The band gap is 3.9 eV for Ag₂Ta₄O₁₁ and 0.99 eV for Bi₂OS₂.